Measured properties

Experiment gives NdMnAsO (P4/nmm, powder, tetragonal ZrCuSiAs type, for Nd, 1.6 K) an ordered moment of 1.9 μB. Experiments find that UGa3 (Pm-3m, for U) has an ordered moment of 0.74 μB. Experiments find that PrAlGe (I41md, at 1.6 K, by neutron diffraction, on a powder, for Pr) has an ordered moment of 2.3 μB. Experiment gives Ce2RhSi3 (P-62c, at 1.3 K, by neutron diffraction, for Ce) an ordered moment of 1.3 μB. Experiments find that BaCo2(AsO4)2 (R-3, for Co, 1.8 K) has an ordered moment of 2.5 μB. Experiments find that FePSe3 (R-3, at 1.5 K, by neutron diffraction, on a powder, for Fe) has an ordered moment of 4.2 μB. Experiment gives FeBO3 (R-3c, at 77 K, for Fe) an ordered moment of 4.7 μB. Experiment gives EuMnAsF (P4/nmm, at 1.5 K, by neutron diffraction, on a powder, for Mn) an ordered moment of 3.6 μB.